YB₂C₂ is metallic, so its band gap is 0 eV.

BaZnBO₃F (Eg = 5.56 eV) is an insulator.

UB₂ is metallic, so its band gap is 0 eV.

For YRuB₂, the band gap is zero.

Cr₃B₄ is metallic, so its band gap is 0 eV.

Cr₂B₅ is metallic, so its band gap is 0 eV.

B4.3C's band gap is around 2.09 eV.

Consider B₆Si, which has a band gap of around 0.5 eV.

B₂O₃ is an insulator whose band gap is 9.0 eV.

Nb₅SiB₂ has no band gap: it is a metal.